BaFe₂(PO₄)₂ is known to have a bandgap of 1.5 eV. The bandgap in Cd₃PCl₃ amounts to about 2.7 eV.